Cu3YTe3 is a semiconductor. Its energy gap is around 0.72 eV. Another example is Cu2Se, with an energy gap of around 1.2 eV. MgCu2O3 has an energy gap of around 1.0 eV. SnCu5 is a metal (E_g = 0 eV). The energy gap in CuGaSe2 amounts to 1.68 eV. With an energy gap of 2.49 eV, K3Cu3Th2S7 is a semiconductor.